The conduction band of Zn0.51Mn0.49Ga2Se4 lies around 2.38 eV above its valence band. MnGa₄ has no bandgap: it is a metal.